Q: What unit cell has been measured for MgCo4O5 (Fm-3m)?
A: a = 4.252 Å.

Q: What unit cell has been measured for MgNiGe (Pnma, 293 K)?
A: a = 6.474 Å, b = 4.072 Å, c = 6.943 Å, 15.25 Å³ per atom.

Task: give the experimental result for Cd(SbO3)2 (P-31m, powder).
Answer: unit cell a = 5.24 Å, c = 4.803 Å

Q: What unit cell has been measured for KCoF3 (Pm-3m)?
A: a = 4.07 Å.

Q: What unit cell has been measured for ErHO (Fm-3m)?
A: a = 5.249 Å.

Task: give the experimental result for ErCrO4 (I41/amd).
Answer: unit cell a = 7.055 Å, c = 6.193 Å, 12.84 Å³ per atom

Task: give the experimental result for C5H2NS2 (P21/c, 223 K).
Answer: unit cell 14.19 Å³ per atom

Q: What unit cell has been measured for Ag2CrO4 (Pnma, powder)?
A: a = 10.065 Å, b = 7.013 Å, c = 5.538 Å.

Task: give the experimental result for Fe1.76Ni0.24SiO4 (Pnma).
Answer: unit cell a = 10.447 Å

Q: What unit cell has been measured for C8H16N2O8S2 (P-1, 125 K)?
A: a = 5.254 Å, b = 6.59 Å, c = 10.342 Å.

Q: What unit cell has been measured for Ti0.9625Cr0.0375O2 (P42/mnm)?
A: c = 2.946 Å.

Task: give the experimental result for NiP2 (C2/c).
Answer: unit cell 14.50 Å³ per atom

Task: give the experimental result for C11H8BrN3O (P-1, 298 K).
Answer: unit cell 11.07 Å³ per atom

Q: What unit cell has been measured for Ti0.95Zr0.05C0.5N0.4O0.1 (Fm-3m)?
A: a = 4.286 Å.

Q: What unit cell has been measured for Ti4.96Si2.664Al0.376 (P63/mcm)?
A: a = 7.486 Å, c = 5.169 Å.

Task: give the experimental result for Dy (P63/mmc).
Answer: unit cell a = 3.59 Å, c = 5.647 Å